Nb₅GaSn₂ is a metallic conductor, and has no gap. BGGSe possesses a gap of approximately 2.22 eV. The valence and conduction bands of GaAs0.6P0.4 are separated by around 1.91 eV. GaInO₃ is characterized by a gap of around 3.3 eV. Ga0.8In1.2Se3 is a semiconductor whose gap is about 2.19 eV. $E_g$(gallium(III) nitride) = 3.4 eV.